Going from Gd₂Ti₂O₇ to K0.8Ti1.73Li0.27O4, the band gap rises from 3.5 eV to 3.79 eV. The accepted value for the band gap of Ba₂ZrTiO₆ is approximately 3.3 eV. The band gap in LiCu₃TiSe₄ amounts to 1.86 eV. Ti0.25Zr0.75 is a metal (Eg = 0 eV). The band gap of Ru₂Th is 0 eV, as it is metallic.